| Crystal | Eg (eV) |
|---|---|
| ZnCd3O4 | 2.8 |
| CdLa2S4 | 2.6 |
| Rb2Cd(SeO3)2 | 4.75 |
| CsCdAuS2 | 3.06 |